LiO4SiY (P21/c, from the absorption and Stokes shift) by measurement -> Ce3+ emission energy 3.11 eV
LaN5Si3 (P212121, from the absorption and Stokes shift) by measurement -> Ce3+ emission energy 3.01 eV